The band gap in In(OH)3 amounts to around 5.15 eV. SrTiO3 is a wide-gap material whose band gap is 3.2 eV. PbSbO2I has a 2.48 eV band gap. What is the band gap of Cd2Ta2O7? It is around 3.35 eV. TmVO4 is characterized by a band gap of 3.7 eV. The valence and conduction bands of LiNb0.75Ta0.25O3 are separated by 4.1 eV.